MgSrSnSe₄
Bandgap: 1.8 eV

Na₂MgPb
Bandgap: 0 eV

magnesium nitride (Mg₃N₂)
Bandgap: 2.8 eV

magnesium orthosilicate
Bandgap: 8.7 eV

LiMgBi
Bandgap: 0.4 eV

Mg2Ge0.2Si0.8
Bandgap: 0.79 eV

Mg₂SnS₄
Bandgap: 2.05 eV

CaMg₂AlN₃
Bandgap: 3.54 eV

Hg0.85Mn0.15Se
Bandgap: 0.41 eV

Zn0.88Mn0.12Te
Bandgap: 2.32 eV